Laboratory data

compound & method & unit cell \\
\hline
Ba2GdC2O6F3 (Pbcn) & experiment & a = 9.513 Å, b = 6.978 Å, c = 11.864 Å, 14.06 Å³ per atom \\